Tungsten has no band gap: it is a metal. The valence and conduction bands of CsZr0.5W1.5O6 are separated by 3.5 eV. The valence and conduction bands of Li₂Co(WO₄)₂ are separated by approximately 2.96 eV. Barium nickel tungstate is a wide-gap material with a band gap of 3.2 eV. Pentatungsten trisilicide has no band gap: it is a metal. The band gap of KY(WO₄)₂ is approximately 4.3 eV. Zn₃WN₄ has a 4.0 eV band gap. OsW₂ is metallic, so its band gap is 0 eV. The band gap of lithium ditungstate is approximately 4.03 eV. The band gap of W₃P is 0 eV, as it is metallic.